Tl4GeS4 and sulfur have band gaps of 2.1 and 2.6 eV, respectively.

CuGaSSe is characterized by a band gap of 2.08 eV.

Ba3Zr2S7 has a 1.28 eV band gap.